Table 8. Band gap of some solids
Material	Eg (eV)
C14H14N2O2	2.5
Mn3As2H26S8N10	2.46